Band gap
- LuB12: 0 eV
- Lu2SiO5: 6.6 eV